Experimental results

composition & method & value [muB per Mn] \\
\hline
Fe5SiB2 (I4/mcm, polycrystal, 5 K): Ordered moment per Mn atom in Fe4MnSiB2 (Mn in place of 20% of the Fe) at 5 K, positive when parallel to the Fe moments, inferred from the saturation magnetisation on the assumption that the mean Fe moment stays as in Fe5SiB2 & experiment & 1.27 \\
GaN (P63mc, film, 2 K): Spontaneous ferromagnetic moment per Mn atom at 2 K in wurtzite GaN with 6.3% of Ga replaced by Mn (spontaneous, not the high-field saturation value) & experiment & 2.4 \\